B4NdRh4
Band gap: 0 eV

cerium nickel borocarbide (CeNi2B2C)
Band gap: 0 eV